Another example is RbAu(IO3)4, with a bandgap of 2.5 eV. How wide is the bandgap in RbSnAsS5? It's approximately 2.07 eV. Going from RbZnAgS2 to RbF, the bandgap rises from 2.05 eV to 10.3 eV.